$E_g$(CdMoTeO6) = 3.59 eV. For Tl2InGaTe4, the band gap is about 0.88 eV.